| Material | $E_g$ (eV) |
|---|---|
| SnWO4 (α) | 1.7 |
| SiSn2S4 | 2.0 |
| Gd2SnSe5 | 1.7 |
| CoSn3 | 0 |
| TlSn2I5 | 2.14 |
| K3AgSn3Se8 | 1.8 |